AgFeSe₂
Band gap: 0.23 eV

KAg₃Se₂
Band gap: 1.0 eV

Ag₂CdSiS₄
Band gap: 2.56 eV

AgScO₂
Band gap: 3.8 eV